What is the bandgap of RbBiS2? It is approximately 1.36 eV. The bandgap in CuLaPbS3 amounts to around 1.5 eV.